CdSnO₃ is known to have a bandgap of 3.0 eV. The bandgap is 3.1 eV in BaSnO₃, against 0.14 eV in SnTe(PbSe)₄. La₂Sn₂O₇ has a wider bandgap (4.5 eV) than Cu₂MnSnSe₄ (0.88 eV). Cu₂Tl₂SnS₄ has a bandgap of about 1.4 eV. Pd₂Sn has a bandgap of 0 eV. It is a metal. Sn2SbS1.5Se0.5I3's bandgap is 1.55 eV. Take the bandgap of NaSn0.5Mn0.5S2 to be approximately 0.7 eV. Nb₂Sn₂O₇ possesses a bandgap of about 2.3 eV.